Band gap
- SnTe: 0.18 eV
- Mn(BiTe2)2: 0.17 eV
- BiTeCl: 0.7 eV
- Na2Te3Mo3O16: 2.95 eV
- GaTe: 1.66 eV
- La2Te3: 1.4 eV